| composition | unit cell, experimental |
|---|---|
| PbSn0.525Ti0.475O3 (P4mm) | a = 3.99 Å, c = 4.05 Å |